The band gap is 2.6 eV for Mn₃TeO₆, 4.2 eV for MgNb₂O₆, 3.6 eV for La₂Mo₃O₁₂, 6.0 eV for Ca₃Al₂Ge₃O₁₂, 2.5 eV for CoCr₂O₄, 3.47 eV for Cu₆Ge₆O₁₈, 1.1 eV for LaMnO₃, 4.2 eV for CsIO₃, 3.38 eV for Ag₂MoO₄ and 3.8 eV for TeO₂.